Table 7. Gap of some solids
Material	E_g (eV)
PrSF	2.6
PrFeO3	1.99
PrRu4As12	0
BaPrCuS3	2.1
PrPt2B2C	0
PrO2	2.0